Consider Gd2CCl2, which has a forbidden gap of 0.39 eV.

The accepted value for the forbidden gap of GdBi2ClO4 is around 2.34 eV.